lithium indium disulfide (LiInS₂)
Band gap: 3.57 eV

chromium antimony trisulfide
Band gap: 0.9 eV

K₂CdSnS₄
Band gap: 2.2 eV

Zn₅In₂S₈
Band gap: 2.84 eV